C4H8N2O3 (Eg = 4.95 eV) is a wide-gap material.

Eg(Li0.1Zn0.9Ge1.1Ga0.9N3) = 3.1 eV.

Mg0.457Mn0.543SiN2 exhibits a band gap of about 3.6 eV.

What is the band gap of (NH4)2PtI6? It is 1.36 eV.

C5H6IN3O2's band gap is 2.53 eV.

NbN0.8 has no band gap: it is a metal.

Lithium aluminum nitride is a wide-gap material. Its band gap is around 4.4 eV.

Lithium zinc nitride is characterized by a band gap of 1.98 eV.

What is the band gap of Ni3ZnN? It has none, as it is a metal.

Another example is Mg2PN3, with a band gap of around 5.0 eV.